Some typical values of the gap are 2.88 eV for Cs3Sb0.48Bi1.52Cl9, 0 eV for PdSbSe, 0.13 eV for DyNiSb and 0.43 eV for Ca5Ga2Sb6.